Reported measurements

Experiment gives TlGaTe2 (I4/mcm) a unit cell of a = 8.429 Å.